Measured properties

N(CH3)4CdBr3 (P63/m, hexagonal phase II, 300 K) | experimental | unit cell a = 9.417 Å, c = 7 Å
MgCu2V2O8 (P21/c, powder, monoclinic, MgCu2V2O8 type) | experimental | unit cell a = 6.444 Å, b = 8.299 Å, c = 11.484 Å
H9C5N3O (P21/c, 294 K) | experimental | unit cell 8.61 Å³ per atom
Ga4Fe3 (C2/m) | experimental | unit cell 13.88 Å³ per atom
UO2 (Fm-3m, powder) | experimental | unit cell a = 5.468 Å
Cu2MnGeSe4 (Pmn21) | experimental | unit cell b = 6.857 Å
CuAgPO4 (Pbca) | experimental | unit cell a = 5.702 Å, b = 7.5 Å, c = 15.751 Å, 12.03 Å³ per atom
ThV2SeO9 (Pbcm, 100 K) | experimental | unit cell a = 6.839 Å, b = 14.481 Å, c = 7.149 Å, 13.62 Å³ per atom
C12H10Cl2N2O4Pd (P-1, 295 K) | experimental | unit cell 11.43 Å³ per atom
Zr2Ni2Sn (P4/mbm) | experimental | unit cell a = 7.066 Å, c = 3.414 Å, 17.05 Å³ per atom
GeH10C4S2F4 (P21/c, 120 K) | experimental | unit cell 10.28 Å³ per atom
CeAuAl3 (I4mm) | experimental | unit cell c = 10.85 Å
V (Im-3m) | experimental | unit cell a = 3.027 Å, 13.86 Å³ per atom
Li4Cu0.8Ni0.2TeO6 (C2/m, 295 K) | experimental | unit cell a = 5.259 Å, b = 8.803 Å, c = 5.224 Å
C16H16N2O10Zn (P1, 293 K) | experimental | unit cell 9.56 Å³ per atom
PdAu2F8 (P21/c) | experimental | unit cell 14.45 Å³ per atom
Ba4Ta2O9 (P63/m) | experimental | unit cell a = 6.189 Å, c = 16.128 Å, 17.83 Å³ per atom
V2Ni3O8 (Cmce, 299 K) | experimental | unit cell a = 5.934 Å, b = 11.383 Å, c = 8.238 Å, 10.70 Å³ per atom
VOPO4 (Cc, powder, epsilon, monoclinic) | experimental | unit cell a = 7.266 Å, b = 6.891 Å, c = 7.263 Å
SnClF (Pnma) | experimental | unit cell a = 6.126 Å, b = 4.365 Å, c = 10.136 Å, 22.59 Å³ per atom
Ag2CrO4 (Pnma, powder) | experimental | unit cell a = 10.065 Å, b = 7.013 Å, c = 5.538 Å
Hg2IN (P63/mmc) | experimental | unit cell a = 6.73 Å, c = 11.45 Å
Y2O3 (Ia-3, ceramic, cubic bixbyite, 300 K) | experimental | unit cell a = 10.61 Å
Sr2NCl0.49Br0.51 (R-3m) | experimental | unit cell a = 3.913 Å, c = 21.425 Å
Y2BiO2 (I4/mmm, powder) | experimental | unit cell a = 3.873 Å
C5H16N16 (P21, 153 K) | experimental | unit cell 8.89 Å³ per atom
Zn2SnO4 (Fd-3m) | experimental | unit cell a = 8.67 Å
SnI4 (Pa-3) | experimental | unit cell a = 12.26 Å, 46.07 Å³ per atom
Na4UC8S6O10 (P-1, 293 K) | experimental | unit cell 23.96 Å³ per atom
BiMo6Cl15 (C2/c) | experimental | unit cell 24.16 Å³ per atom
ZnIn2S4 (Fd-3m) | experimental | unit cell a = 10.622 Å
Sr(MnSb)2 (P-3m1, 120 K) | experimental | unit cell a = 4.58 Å, c = 7.73 Å